Laboratory data

MgSiO3 (R-3) was studied experimentally, and its elastic constant C13 equals 78 GPa. ZrSiO4 (I41/amd) was studied experimentally, and its elastic constant C13 equals 149.5 GPa. ZnSb (Pbca, 300 K) was studied experimentally, and its elastic constant C13 equals 38.4 GPa. As measured, CdSe (P63mc) is found to have an elastic constant C13 of 39.4 GPa. ZnS (P63mc) was studied experimentally, and its elastic constant C13 equals 45 GPa. As measured, LiNbO3 (R3c, trigonal ferroelectric, point group 3m, 298 K) is found to have an elastic constant C13 of 75.1 GPa. Zr (P63/mmc, 300 K) was studied experimentally, and its elastic constant C13 equals 65.4 GPa.